Consider Sr3GeOSe4, which has a gap of 3.52 eV. Cobalt diselenide (CoSe2) is a metallic conductor, and has no gap. For Sb0.4Bi0.6SeI, Eg = 1.34 eV. The gap in lead(II) selenate (PbSeO4) amounts to about 4.3 eV. Going from copper germanium selenide (Cu2GeSe3) to Sr0.25Pb1.75GeSe4, the gap rises from 0.78 eV to 1.45 eV.